Magnesium molybdate (MgMoO₄) has a bandgap of 4.97 eV.

The bandgap of Li₂Mg₂Ge₂S₆ is 3.18 eV.

Another example is MgGa₂Se₄ (I-4), with a bandgap of 2.96 eV.

Magnesium antimonide has a bandgap of approximately 0.82 eV.

Consider magnesium nickel hydride (Mg₂NiH₄), which has a bandgap of approximately 1.68 eV.

With a bandgap of 0.75 eV, Mg2Ge0.6Si0.4 is a semiconductor.